Table 5. Gap of some solids
Material	E_g (eV)
CaHg	0
CaNi3	0
Ca3AlSb3	0.65
calcium telluride	4.1
Ca2Os2O7	0.24
Ca3Cu2O4Cl2	1.4
calcium boride (CaB6)	1.0
Ca5Ga2Sb6	0.43
Ca2Sb2O2S3	2.36
calcium stannate	4.4